The forbidden gap in LuFe2O4 amounts to around 0.5 eV.

Ytterbium ferrite is known to have a forbidden gap of 2.1 eV.

YFe4P12 is a metal, with no forbidden gap.

What is the forbidden gap of FeCo? It has none, as it is a metal.